For UIr₂Si₂, the band gap is zero. The band gap of GdPt₃Si is 0 eV, as it is metallic. Take the band gap of Sr₂Si₅N₈ to be 4.68 eV. Chromium disilicide (CrSi₂)'s band gap is approximately 0.35 eV. Fe₃Si₅Y₂ has a band gap of 0 eV. It is a metal. Yb₂AlSi₂ is a metal, with no band gap.